Experiment gives NiP2H14O12 (P21/c, 223 K) a unit cell of 9.17 Å³ per atom.